Measured properties

FeSe (P4/nmm, in the orthorhombic phase below about 90 K, from the low-temperature heat capacity, on a single crystal) | measured | Debye temperature 223 K